Another example is KIO3, with a band gap of 4.02 eV. Eg(Nb8Cu2O21) = 1.65 eV.